Table 7. Band gap of some solids
Material	E_g (eV)
RuPAs	0.8
RuSb	0
LaRu2P2	0
Al2Ru	0.3
RuBi3	0
AsSBr	2.5